Tm(IO3)3
Band-gap energy: 4.1 eV

Ba0.999Eu0.001ClI
Band-gap energy: 6.26 eV

I
Band-gap energy: 1.3 eV

AgBr0.75I0.25
Band-gap energy: 2.45 eV

BiI3
Band-gap energy: 1.7 eV

CrI3
Band-gap energy: 1.2 eV

C18H42Bi2I9N3
Band-gap energy: 2.02 eV

Sn2SbS1.8Se0.2I3
Band-gap energy: 1.6 eV

ZrI2
Band-gap energy: 0.1 eV

AgIO4
Band-gap energy: 1.69 eV